| Material | $E_g$ (eV) |
|---|---|
| titanium(III) oxychloride (TiOCl) | 1.8 |
| BIT | 3.1 |
| YTiO3 | 1.0 |
| Nb0.1Ti0.9 | 0 |
| Tb4Ti(SeO)4 | 0.33 |
| ferric titanate (Fe2TiO5) | 2.2 |